LiNb3O8 (P21/c) by measurement -> unit cell a = 7.459 Å, b = 5.034 Å, c = 15.27 Å
Zn0.92Cu0.08Te (F-43m, film) by measurement -> unit cell a = 6.107 Å